Table 6. Band gap of some solids
Material	E_g (eV)
SrCr2As2	0
NiCr2O4	1.8
CrNbO4	2.39
AgCrO2	1.68